Nb3Se5Cl7 (E_g = 1.49 eV) is a semiconductor. Take the band gap of La3WO6Cl3 to be around 3.84 eV. LaCl3 is characterized by a band gap of approximately 7.0 eV. With a band gap of approximately 1.12 eV, Nb3Cl8 is a semiconductor. Cs3Sb1.48Bi0.52Cl9 possesses a band gap of about 2.83 eV. The band gap in Cs2SnCl6 amounts to around 3.9 eV.